Forbidden gap
- SnP₂S₆: 2.3 eV
- Gd₂SnSe₅: 1.7 eV
- LaRhSn: 0 eV
- CsSn0.28Ge0.72Br3: 2.3 eV
- Rb₂Sn₂S₈: 2.16 eV
- SrCdSnSe₄: 1.54 eV